With a band gap of 2.3 eV, Tl2GeS3 is a semiconductor.

The valence and conduction bands of ZrSSe are separated by approximately 1.46 eV.

For AgTlS2, the band gap is 1.1 eV.

What is the band gap of Na2In2GeS6? It is 3.17 eV.